Li0.062Ni0.938O (Eg = 3.89 eV) is a wide-gap material.

Neon is characterized by a bandgap of about 21.58 eV.